For LaBr3, the band gap is about 5.3 eV.

What is the band gap of LaAgSb2? It has none, as it is a metal.

LaNiO3 has no band gap: it is a metal.

LaSi has a band gap of 0 eV. It is a metal.